Reported measurements

formula, source, elastic constant C55 [GPa]
Fe2SiO4 (Pnma), experimental, 57